Table 7. Band-gap energy of some solids
Material	E_g (eV)
PtSn4	0
SnIn4S8	2.0